Cs3Bi1.34Sb0.66Br9 has a 2.49 eV bandgap. What is the bandgap of CsZnYSe3? It is around 2.41 eV.